The band gap of KThCuS3 is 2.95 eV. K2EuGeSe5 (Eg = 1.84 eV) is a semiconductor. Potassium chlorate(V) is an insulator whose band gap is around 8.0 eV. Hg3K is a metallic conductor, and has no band gap. The band gap of K2Cd2Te3 is about 1.93 eV. KZn2BO3Br2 is an insulator whose band gap is around 5.93 eV.